TiSi2 has a band gap of 0 eV. It is a metal.

Ti0.75Zr0.25 has no band gap: it is a metal.

Ti0.77Ge0.23O2 has a band gap of approximately 3.03 eV.

Cs2TiI6's band gap is 1.02 eV.

Take the band gap of Ca2.5Sr0.5Ti2O7 to be around 3.9 eV.

TiSe2 has a 0.08 eV band gap.